Laboratory data

YNi2B2C (I4/mmm, calorimetric) | experimental | Debye temperature 489 K
O4RhSr2 (I41/acd, roughly, from the low-temperature heat capacity, on a single crystal) | experimental | Debye temperature 440 K
Ga2Ru (Fddd, ceramic, orthorhombic TiSi2 type, elastic) | experimental | Debye temperature 450 K
In (I4/mmm, polycrystal, elastic) | experimental | Debye temperature 108.4 K
SrGe3Pt (I4mm, polycrystal, calorimetric) | experimental | Debye temperature 271 K
ZnSe (F-43m, elastic) | experimental | Debye temperature 273 K
MgPdSb (F-43m, polycrystal, calorimetric) | experimental | Debye temperature 282 K
Ga (Cmce) | experimental | Debye temperature 325 K